The bandgap is 0 eV for CrSi, 2.44 eV for SrCrO4, 3.0 eV for CrCl3 and 0 eV for Cr.